Measured properties

Cu3TePbO7 (Pnma, roughly, by nuclear magnetic resonance, on a single crystal) was studied experimentally, and its Néel temperature equals 36 K.
As measured, NiAg2O2 (C2/m, by magnetic susceptibility, on a powder) is found to have a Néel temperature of 56 K.